The energy gap is 1.38 eV for Cs2SnI5.28Cl0.72, 1.04 eV for Cs₂TiBr₂I₄, 2.06 eV for Cs₂SnP₂Se₆, 2.12 eV for CsZnPrTe₃, 2.12 eV for CsZnDyTe₃ and 2.1 eV for CsSnBr2.01Cl0.99.